| formula | direction of the moments, measured |
|---|---|
| SrMnBi2 (I4/mmm, at 10 K, by neutron diffraction, on a single crystal) | along c |